| formula | unit cell, experimental |
|---|---|
| LiNi0.25Al0.25Co0.5O2 (R-3m) | a = 2.826 Å, c = 14.142 Å |
| K3In2As3 (Cmce) | a = 19.764 Å, b = 6.784 Å, c = 14.871 Å, 31.15 Å³ per atom |
| Er2Si2O7 (P21/c, monoclinic D-type, P21/b setting, 300 K) | a = 4.691 Å, b = 5.561 Å, c = 10.799 Å |
| H5C5NO (P41212, 295 K) | a = 5.498 Å, c = 13.334 Å, 8.40 Å³ per atom |
| Sr0.9955Pr0.003Ti0.1Zr0.9O3 (Pnma) | a = 5.758 Å, b = 8.154 Å, c = 5.796 Å |
| Cu2SO4 (Fddd) | c = 13.96 Å |
| C5H10O3N2 (P212121, 50 K) | a = 7.459 Å, b = 9.493 Å, c = 9.725 Å, 8.61 Å³ per atom |
| AlVFeMn (Fm-3m, polycrystal, 295 K) | a = 5.821 Å |
| ScInAu2 (Fm-3m) | a = 6.692 Å |
| K3W2Cl9 (P63/m) | a = 7.171 Å, c = 16.258 Å, 25.86 Å³ per atom |
| Ce2CaMg2Ge3O12 (Ia-3d, cubic garnet, 301 K) | a = 12.549 Å |
| ScCrAl (P63/mmc) | a = 5.263 Å |
| PrNi5 (P6/mmm) | c = 3.976 Å |
| Ca2NiWO6 (P21/c, powder, 295 K) | b = 5.538 Å |
| Yb3F4S2 (I4/mmm) | a = 3.846 Å, c = 18.842 Å |
| SiH8N2F6 (P63mc, 290 K) | a = 5.896 Å, c = 9.599 Å, 8.50 Å³ per atom |
| H6C2N2O (P21/c, 100 K) | 8.20 Å³ per atom |
| CdSeCH4N (Pbca, powder) | a = 7.095 Å, b = 6.795 Å, c = 16.721 Å |
| Li (Im-3m, 77 K) | a = 3.5 Å, 21.44 Å³ per atom |
| C5H9N5S (P21/c, 120 K) | 9.12 Å³ per atom |
| Li2CaHfF8 (I-4) | a = 5.106 Å, c = 10.525 Å, 11.43 Å³ per atom |
| TiCrP (P-62m) | a = 6.4 Å, c = 3.29 Å, 12.96 Å³ per atom |
| FeAg3H6C6N8 (Cc) | 15.16 Å³ per atom |
| ScAu (Pm-3m) | a = 3.37 Å, 19.14 Å³ per atom |
| C7H5N3O2 (P-1, 80 K) | 10.74 Å³ per atom |
| K5YNi2N12O24 (Pn-3) | a = 10.36 Å, 12.64 Å³ per atom |
| TbMn2O5 (Pbam, orthorhombic Pbam, 300 K) | c = 5.69 Å |
| LiO (P63/mmc) | a = 3.183 Å, c = 7.726 Å, 8.47 Å³ per atom |
| LuYbV2O8 (I41/amd) | a = 7.035 Å, c = 6.241 Å |
| TaSeS (P63/mmc, 4-layer polytype) | a = 3.393 Å, c = 24.608 Å |
| CaGaSnH (P3m1) | a = 4.385 Å, c = 4.968 Å, 20.68 Å³ per atom |
| LaAlO3 (Pm-3m) | a = 3.812 Å, 11.08 Å³ per atom |